Rh3Si5Y2 is metallic, so its band gap is 0 eV.

NbRh has a band gap of 0 eV. It is a metal.

LiGa2Rh is metallic, so its band gap is 0 eV.

NbPRh is a metal, with no band gap.

LaRhGe3 is a metal, with no band gap.

What is the band gap of RhAsSb? It is about 0.4 eV.